Take the bandgap of Zn0.92Cd0.08Se to be 2.61 eV.

The bandgap in Zn0.07Cd0.93S amounts to about 2.5 eV.

The accepted value for the bandgap of cadmium diiodide (CdI₂) is around 3.5 eV.

For Cd₄HgTe₅, the bandgap is 1.05 eV.